For CuGa0.95In0.05S2, the band gap is approximately 2.41 eV.

For Ag3SbS3, E_g = 1.8 eV.

BiAgOS possesses a band gap of 1.5 eV.

What is the band gap of CsLaGeS4? It is about 3.6 eV.

What is the band gap of PtSbS? It has none, as it is a metal.

E_g(Cu3TaS4) = 2.75 eV.